Table 2. Band gap of some solids
Material	Eg (eV)
Mg2YVO6	2.9
calcium magnesium silicide	0.26
magnesium silicon nitride (MgSiN2)	5.6
magnesium metagermanate (MgGeO3)	5.68
Mg2PN3	5.0
Mg(ScS2)2	3.0
BaMg3SiN4	4.0
cesium magnesium iodide (CsMgI3)	4.8
Mg3Sb1.1Bi0.9	0.24
dimagnesium silicate (Mg2SiO4)	8.7